Values from experiment

- InAs (F-43m): Change in the band gap of InAs1-xBix, taken from the photoluminescence peak energy, per 1% of As replaced by Bi, for up to about 3% Bi; negative means the gap narrows as Bi is added: value (measured) -55 meV per at.% Bi